Reported measurements

| formula | Sommerfeld coefficient [mJ/(mol K²)], lab-measured |
|---|---|
| CaNi2As2 (I4/mmm, from 2 to 10 K, from the heat capacity, on a single crystal) | 9.3 |
| CeCoIn5 (P4/mmm, roughly, rising to about 1,000 when cooled further in a field, at 2.3 K) | 300 |
| Ti6Sn5 (P63/mmc, at a low temperature, from the heat capacity) | 40 |
| UBi2 (P4/nmm, at low temperatures, from the heat capacity, on a single crystal) | 20 |
| UPt3 (P63/mmc, from the heat capacity) | 420 |
| U2Pd2In (P4/mbm, from the specific heat) | 393 |
| CrAs (Pnma, roughly) | 7 |
| InNi3 (P63/mmc, with the phonons' share taken from Ni₃Sn, at a low temperature, from the heat capacity, on a sintered polycrystal) | 51.6 |
| UBe13 (Fm-3c, roughly) | 1100 |
| C2CoTh (Amm2, from the heat capacity, on a polycrystal) | 8.38 |
| YB2Ru3 (P6/mmm, at a low temperature, from the heat capacity, on a polycrystal) | 14.9 |
| YB2C2 (P4/mbm, below 1.6 K, by heat capacity, on a textured polycrystal) | 3.15 |